| compound | unit cell, measured |
|---|---|
| NiCoMnGa (F-43m, powder) | a = 5.803 Å |
| BaFe2As1.3P0.7 (I4/mmm, 300 K) | a = 3.925 Å, c = 12.815 Å |
| MoH7C5NO7 (Pnma, 291 K) | a = 6.9 Å, b = 8.047 Å, c = 16.227 Å, 10.73 Å³ per atom |
| Yb2In (Pnma, powder) | a = 7.093 Å, b = 5.33 Å, c = 9.884 Å |
| Ba3Na2Cr4F20 (P21/c) | 14.05 Å³ per atom |
| Tm2Te5O13 (P-1) | 15.09 Å³ per atom |
| Mn3NiN0.87 (Pm-3m, 295 K) | a = 3.888 Å |
| RbPb2Br5 (I4/mcm) | a = 8.41 Å, c = 14.5 Å, 32.05 Å³ per atom |